Values from experiment

When Rb2ReF6 (P-3m1, 100 K) is measured, the unit cell is c = 4.718 Å.
When Ho(HO)3 (P63/m) is measured, the unit cell is a = 6.266 Å, c = 3.553 Å.
Researchers measured CrPb5O8 (P21/c) and found that its unit cell is 17.86 Å³ per atom.
When Ca3Al2Si3O12 (Ia-3d, 273 K) is measured, the unit cell is a = 11.849 Å, 10.40 Å³ per atom.
When H8S5N2 (P21/c) is measured, the unit cell is 13.35 Å³ per atom.
When TbMnO3 (Pnma, powder, orthorhombic distorted perovskite, Pbnm setting, 300 K) is measured, the unit cell is a = 5.302 Å, b = 5.856 Å, c = 7.4 Å.
When C10H22CrN2NaO12 (Pc, 297 K) is measured, the unit cell is 9.42 Å³ per atom.
Researchers measured MgCu4Sn (F-43m) and found that its unit cell is a = 7.042 Å.
Researchers measured RbSm2CuSe4 (Cmcm) and found that its unit cell is a = 4.183 Å, b = 14.308 Å, c = 14.439 Å, 27.01 Å³ per atom.
When Cu2CdGe0.5Sn0.5Se4 (I-42m, 295 K) is measured, the unit cell is a = 5.774 Å, c = 11.209 Å.
When ZrBr3.23 (P63/mcm) is measured, the unit cell is c = 6.3 Å.
Researchers measured VRu (Pm-3m, polycrystal) and found that its unit cell is a = 3.003 Å.
Researchers measured V2.7Co0.3Si (Pm-3n, A15 cubic, 300 K) and found that its unit cell is a = 4.706 Å.
Researchers measured SrSiO3 (P21/c) and found that its unit cell is a = 7.452 Å, b = 6.066 Å, c = 13.479 Å.
Researchers measured KPrSe2 (R-3m, 300 K) and found that its unit cell is a = 4.329 Å.
Researchers measured CeCuIn (P-62m) and found that its unit cell is a = 7.492 Å, c = 4.245 Å.